| Compound | Forbidden gap (eV) |
|---|---|
| Sr2ZnCu2(SO)2 | 2.7 |
| KNb3O8 | 3.7 |
| Li2GeTeO6 | 4.65 |
| UO2 | 2.1 |